Experimental results

As measured, NaFe2Mo3O12 (P-1, 293 K) is found to have a unit cell of 14.37 Å³ per atom. NaUO3 (Pnma) was studied experimentally, and its unit cell equals a = 5.907 Å, b = 8.283 Å, c = 5.779 Å, 14.14 Å³ per atom. H4C2SeSO (P212121, 213 K) was studied experimentally, and its unit cell equals a = 8.194 Å, b = 8.266 Å, c = 12.954 Å, 12.19 Å³ per atom. V2NiSe4 (C2/m) was studied experimentally, and its unit cell equals a = 12.939 Å, b = 3.437 Å, c = 6.142 Å. CoSb2O6 (P-31m, powder) was studied experimentally, and its unit cell equals a = 5.132 Å, c = 4.552 Å. Li2H4C5O7 (C2/c, 293 K) was studied experimentally, and its unit cell equals 10.04 Å³ per atom. Mn0.95Fe0.05NiGe (P63/mmc) was studied experimentally, and its unit cell equals a = 4.08 Å, c = 5.39 Å. As measured, NdTa7O19 (P-6c2, 100 K) is found to have a unit cell of a = 6.215 Å, c = 19.938 Å.